The band gap in CrSbS3 amounts to 0.9 eV.

La2O2SO4 has a wider band gap (5.3 eV) than Na6ZnS4 (3.47 eV).

For YS, the band gap is zero.